FeGe2 is a metallic conductor, and has no band gap.

What is the band gap of Fe2B? It has none, as it is a metal.

The band gap in FeAsS amounts to 0.78 eV.

FeVO4 has a band gap of approximately 2.1 eV.

CuFeS2 exhibits a band gap of 0.53 eV.

The band gap of Sr2FeMoO6 is 0 eV, as it is metallic.

FeNb4Se8 is a metal (E_g = 0 eV).

YbFeO3 possesses a band gap of around 2.1 eV.

FeNi2Se4 is metallic, so its band gap is 0 eV.

Y2FeC4 is a metallic conductor, and has no band gap.